Band gap
- Ge₃Bi₂Te₆: 0.24 eV
- NiTe₂: 0 eV